The gap is 0.42 eV for RuGa₂ and 2.96 eV for MgGa₂Se₄ (I-4).